Laboratory data

## Nb2AsC (P63/mmc, powder, 293 K): Fractional z coordinate of Nb (height above the carbon plane, in units of c) with 20% of the As replaced by Ge; it is 0.09483 in unsubstituted Nb2AsC
Lab-measured results
value: 0.09459 fraction of c